## SiC (F-43m, 3-layer polytype, film, 298 K): Longitudinal gauge factor (ΔR/R per unit strain) of p-type 3C-SiC under uniaxial tension along [110], current along [110], strain 0 to 350 ppm, at 25 °C. Positive means that resistance rises under tension. Resistance was measured; the authors attribute its change to the hole mobility, which would fall under tension
Experimental results
value: 28 1

## CeRuPO (P4/nmm): Axial ratio c/a of tetragonal CeRuPO at 5.9 GPa; it falls linearly with pressure from 2.051 at ambient pressure, the c axis being more compressible than a
Experimental results
value: 2.024 1

## In (I4/mmm, powder, 295 K): Room-temperature axial ratio c/a of the face-centred tetragonal cell (1 for fcc) of indium with 6 at.% Hg, reached by a steady fall from 1.0757 as Hg is added
Experimental results
value: 1.0429 1

## TiO2 (I41/amd, anatase, 298 K): B0' at zero pressure, Birch equation of state
Experimental results
value: 4.5 1

## FeSe (Cmme, powder, 50 K): Fractional coordinate z of Se (height above the Fe plane divided by c) at 0.391 GPa and 50 K (0.2659 at 0.028 GPa)
Experimental results
value: 0.2679 1

## Na24Si136 (Fd-3m, powder, clathrate-II, 294 K): B' from Eulerian finite-strain analysis
Experimental results
value: 4 1

## P (R-3m, 298 K): Internal coordinate u of the atom at (u,u,u) in A7 phosphorus under 9.72 GPa of hydrostatic pressure at 298 K (up from 0.2342 at 6.05 GPa, towards the simple-cubic 0.25)
Experimental results
value: 0.2351 1